Reported measurements

formula, source, formation enthalpy [kJ/mol]
"U(BO3)2 (C2/c, 298.15 K)", measured, -2543
"Ca4Al6O12(SO4) (Pcc2, powder, mainly orthorhombic ye'elimite with minor cubic polymorph, 298.15 K)", measured, -8524
"Na2SiO3 (Cmc21, 298 K)", measured, -1600
"Ti0.892Al0.108 (P63/mmc, 298.15 K)", measured, -12